{"formula": "SnS (Pnma, film): Approximate Ca content, Ca/(Sn+Ca), at which orthorhombic SnS starts to convert to a cubic phase as Ca replaces Sn, in as-deposited atomic-layer-deposited films (conversion is complete at about 33% Ca)", "source": "lab-measured", "value [% Ca of cations (Sn + Ca)]": 17}